| Crystal | Eg (eV) |
|---|---|
| Sr3GeOS4 | 4.1 |
| SrPd2Bi2 | 0 |